ErB4Rh4 is a metal (E_g = 0 eV).

The band gap in Ba2DySbO6 amounts to 4.52 eV.